Q: What standard entropy has been measured for ThN (Fm-3m, 298.15 K)?
A: 56.06 J/(mol K).

Q: What standard entropy has been measured for FeSe2 (Pnnm, 298.15 K)?
A: 86.91 J/(mol K).

Task: give the experimental result for U3Si (I4/mcm, 298.15 K).
Answer: standard entropy 174 J/(mol K)

Task: give the experimental result for Th (Fm-3m, 298.15 K).
Answer: standard entropy 51.8 J/(mol K)